Bi2Ti2O7
Bandgap: 3.0 eV

AgBiSe2
Bandgap: 0.6 eV

Bi0.5Na0.5TiO3
Bandgap: 3.3 eV

EuV2BiO8
Bandgap: 2.64 eV